Another example is CrPS4 (C2), with a band gap of 2.0 eV.

The band gap of K2Hg6S7 is approximately 1.51 eV.

Pb2.8SBr1.8I1.9 has a band gap of 2.29 eV.

The valence and conduction bands of LiGaSiS4 are separated by approximately 4.11 eV.

Going from NaSn0.5Mn0.5S2 to sulphur (S), the band gap rises from 0.7 eV to 2.6 eV.

Consider OsSbS, which has a band gap of 1.2 eV.

TlNi2S2 is a metal, with no band gap.

LiLa3GeS7's band gap is 3.02 eV.

For Zr0.2Ti0.8S3, the band gap is about 1.19 eV.